Ba2DySbO6 is a wide-gap material whose band gap is around 4.52 eV.

How wide is the band gap in Ag2BaSnSe4? It's 1.42 eV.

For Ba3SnSb2Se8, E_g = 0.97 eV.

BaCoSO is characterized by a band gap of approximately 1.3 eV.

With a band gap of approximately 5.59 eV, Ba3Y4O9 is an insulator.

What is the band gap of BaTeO3 (P21/m)? It is 3.7 eV.